formula	unit cell (experimental)
C3H2O5N5 (P-1, 296 K)	11.20 Å³ per atom
YbTe (Fm-3m)	a = 6.37 Å, 32.31 Å³ per atom
TaRhTe4 (Pmn21, powder)	a = 3.757 Å, b = 12.548 Å, c = 13.166 Å
LiNbO3 (R-3)	a = 5.212 Å, c = 14.356 Å, 11.26 Å³ per atom
Mg2Sn0.97Ge0.03O4 (Fd-3m)	a = 8.641 Å
C16H10CdN6S2 (P-1, 213 K)	11.54 Å³ per atom
V3Pb5ClO12 (P63/m)	a = 10.317 Å, c = 7.338 Å, 16.11 Å³ per atom
NaSi2H8O8 (Pbcn)	a = 4.946 Å, b = 20.502 Å, c = 7.275 Å, 9.71 Å³ per atom